LaMg0.6667Ta0.3333O3 has a 4.6 eV band gap. The band gap of AgMg3 is 0 eV, as it is metallic. LaMg6Ga6S16 is a semiconductor whose band gap is 3.0 eV. Cs2MgGe3Se8 is a semiconductor. Its band gap is approximately 2.04 eV. What is the band gap of BaMgF4? It is about 9.5 eV. CsMgI3 possesses a band gap of 4.8 eV.